ScPO4 is an insulator whose band gap is approximately 7.2 eV.

Sm2Ti2S2O5 is known to have a band gap of around 2.0 eV.

With a band gap of approximately 3.25 eV, CeNbO4 is a wide-gap material.

LaNbO4 is a wide-gap material whose band gap is around 4.35 eV.

The band gap is 1.7 eV in BiCoO3, against 1.34 eV in Ho4O4Se3.